Values from experiment

BaMnSbF (P4/nmm, at 4 K, by neutron diffraction, on a powder, for Mn) was studied experimentally, and its ordered moment equals 3.7 μB.
As measured, NdCo2P2 (I4/mmm, powder, for Co, 2 K) is found to have an ordered moment of 0.79 μB.
As measured, ErMn6Sn6 (P6/mmm, hexagonal MgFe6Ge6-type, for Mn, 4.2 K) is found to have an ordered moment of 2.2 μB.
CrN (Fm-3m, in the orthorhombic phase below the Néel point, by neutron diffraction, for Cr) was studied experimentally, and its ordered moment equals 2.4 μB.
Nd2MnGaO6 (Pnma, for Nd, 5 K) was studied experimentally, and its ordered moment equals 1.1 μB.
As measured, CeAl (Cmcm, polycrystal, for Ce) is found to have an ordered moment of 1.7 μB.
Gd3Co0.95Ni1.05 (C2/m, for Gd, 5 K) was studied experimentally, and its ordered moment equals 7.4 μB.
As measured, Ba2Y(CuO2)3 (P4/mmm, on the magnetic Cu site, the largest, by neutron diffraction, for Cu) is found to have an ordered moment of 0.66 μB.
As measured, FeHO2 (Pnma, powder, for Fe) is found to have an ordered moment of 4.5 μB.
As measured, FeBr2 (P-3m1, for Fe) is found to have an ordered moment of 3.9 μB.
Ca3Co2O6 (R-3c, rhombohedral, for Co) was studied experimentally, and its ordered moment equals 5.1 μB.
As measured, NdP (Fm-3m, powder, for Nd) is found to have an ordered moment of 1.8 μB.